Cs₃AuP₂Se₈'s bandgap is 2.24 eV. Cs₄PbCl₆'s bandgap is around 4.37 eV. CsLiMoO₄ is a wide-gap material. Its bandgap is 4.2 eV. Cs₂SnS₁₄ is a semiconductor with a bandgap of 2.44 eV. The conduction band of CsAgCdS₂ lies around 2.42 eV above its valence band. Cs1.96K0.04AgBiBr6 is a semiconductor with a bandgap of 1.75 eV. The conduction band of CsMgCl₃ lies 8.5 eV above its valence band. CsPb₂Cl₅'s bandgap is 4.27 eV. For CsF, Eg = 9.9 eV. Cs2SnCl4.86Br1.14 is known to have a bandgap of about 4.03 eV.